Cs2WO1.3Cl4.7 possesses a band gap of 1.35 eV.

With a band gap of 1.75 eV, Cs1.96K0.04AgBiBr6 is a semiconductor.

It takes 2.47 eV to lift an electron across the band gap of CsPbBr2.1Cl0.9.

What is the band gap of Cs4PbI6? It is around 3.38 eV.